Pt₃In₂ is metallic, so its band gap is 0 eV. What is the band gap of Sr₂InO₃CuS? It is 2.29 eV. Another example is Tl0.9In0.9Sn0.1Se2, with a band gap of 1.66 eV. UIn₃ is a metal (Eg = 0 eV). YbIn₅Co has a band gap of 0 eV. It is a metal. Consider In0.7Ga0.3As, which has a band gap of approximately 0.58 eV. Ba₄In₈Sb₁₆ is characterized by a band gap of 0.1 eV. AgIn0.95Sn0.05O2's band gap is approximately 2.05 eV. The conduction band of In₄S₅ lies 0.9 eV above its valence band. What is the band gap of La₂Ni₂In? It has none, as it is a metal.